Table 6. Band gap of some solids
Material	Eg (eV)
Bi4Br3IO4	2.02
vanadium trioxide	0.6
BaCoSO	1.3
dicerium trioxide (Ce2O3)	2.4
trilead tetraoxide (Pb3O4)	2.14
Sr2Ni0.6Zn0.4TeO6	3.8
BiGaTeO6	3.49
Bi2Ga4O9	2.75
MnO2 (β)	0.26
KSc(SeO3)2	5.4